With a bandgap of 1.82 eV, Ba2As1.25Sb0.75S5 is a semiconductor. Ga0.938In0.062As0.059Sb0.941 is a semiconductor with a bandgap of approximately 0.64 eV.